CuHgSCl has a 1.52 eV energy gap.

The valence and conduction bands of LiLaSiS4 are separated by 3.71 eV.

KSb5S8 is a semiconductor with an energy gap of 1.82 eV.

The energy gap in Cu2Tl2SnS4 amounts to around 1.4 eV.